cerium(III) nitride (CeN)
Band-gap energy: 0 eV

KCeSe₄
Band-gap energy: 1.59 eV

CePtSi
Band-gap energy: 0 eV

CeNiIn₄
Band-gap energy: 0 eV

CePd₅Al₂
Band-gap energy: 0 eV

K₂Ce(PO₄)₂
Band-gap energy: 2.46 eV